Some typical values of the band gap are 0 eV for UFe₂Ge₂, 0.9 eV for FeSe₂, 1.44 eV for K₂Fe₄O₇, 0.5 eV for LuFe₂O₄, 0 eV for PrFe₄P₁₂ and 0 eV for FeNb₄Se₈.